Values from experiment

Q: What unit cell has been measured for CPO2NF2 (I-4, 135 K)?
A: a = 12.977 Å, c = 4.972 Å, 14.95 Å³ per atom.

Task: give the experimental result for EuH9C5N2O8 (C2221, 296 K).
Answer: unit cell a = 6.743 Å, b = 18.653 Å, c = 8.546 Å, 10.75 Å³ per atom

Q: What unit cell has been measured for VAgP2S6 (P2/c)?
A: 20.47 Å³ per atom.

Q: What unit cell has been measured for YbBi2IO4 (P4/mmm, powder, tetragonal P4/mmm, 30 K)?
A: a = 3.866 Å, c = 9.505 Å.

Task: give the experimental result for C10H12N4O5S (P1, 293 K).
Answer: unit cell 9.57 Å³ per atom

Q: What unit cell has been measured for YbCoGa5 (P4/mmm, HoCoGa5-type tetragonal)?
A: a = 4.19 Å, c = 6.727 Å.

Task: give the experimental result for La2H1.6Se (P-3m1, 298 K).
Answer: unit cell a = 4.127 Å, c = 6.873 Å

Q: What unit cell has been measured for Nd2Mo4O15 (P-1)?
A: 15.67 Å³ per atom.